LaNi has a gap of 0 eV. It is a metal.

Lanthanum tritelluride is a metallic conductor, and has no gap.

LAO's gap is 5.6 eV.

Take the gap of lanthanum triiodide to be approximately 3.3 eV.

Lanthanum diiodide has no gap: it is a metal.

CaLa₄Ti₄O₁₅ is a wide-gap material with a gap of around 3.79 eV.

Another example is LaZnAsO, with a gap of approximately 1.5 eV.

La₃Pt₄ is a metal, with no gap.

La₅As₂S₉Cl₃ has a 2.87 eV gap.

For LaPt₂Si₂, the gap is zero.